Laboratory data

| composition | unit cell, measured |
|---|---|
| Sr2ZnGe2S6O (P-421m, 293 K) | a = 9.431 Å, c = 6.184 Å, 22.92 Å³ per atom |